composition & method & unit cell \\
\hline
VH10SO10 (Pmn21) & experiment & a = 7.242 Å, b = 9.319 Å, c = 6.192 Å, 9.50 Å³ per atom \\
MnSbRh (F-43m) & experiment & a = 6.145 Å, 19.34 Å³ per atom \\
ReBiO4 (Cmcm) & experiment & a = 3.839 Å, b = 14.914 Å, c = 5.534 Å, 13.20 Å³ per atom \\
Ba2La2Ni(WO6)2 (R-3, powder, 295 K) & experiment & a = 5.661 Å, c = 27.354 Å \\
Cs3Nb2Se11 (P21/c, 296 K) & experiment & 33.03 Å³ per atom \\
LiYb8Ge13 (P21/c) & experiment & 20.79 Å³ per atom \\
RhSb3 (Im-3, powder, skutterudite, 300 K) & experiment & a = 9.229 Å \\
Nb4SiSb2 (I4/mcm, tetragonal V4SiSb2-type, 160 K) & experiment & a = 10.364 Å, c = 4.915 Å \\
MoH2C2NO3 (Pbca, 293 K) & experiment & a = 7.39 Å, b = 14.04 Å, c = 7.566 Å, 10.90 Å³ per atom \\
K2CdP2O7 (C2/c) & experiment & a = 9.737 Å, b = 5.548 Å, c = 12.766 Å \\
La2Au (Pnma, 295 K) & experiment & b = 5.153 Å \\
CH6O3N2 (Pbcn) & experiment & a = 4.821 Å, b = 12.873 Å, c = 6.732 Å, 8.70 Å³ per atom \\